The forbidden gap is 1.12 eV for europous oxide, 2.36 eV for Ca₂Sb₂O₂S₃, 4.82 eV for lanthanum oxide iodide and 3.14 eV for sodium nitrite.